composition & method & hole mass [mₑ] \\
\hline
CaZn2Sb2 (P-3m1, roughly, a density-of-states mass, from the Seebeck coefficient) & experiment & 0.6 \\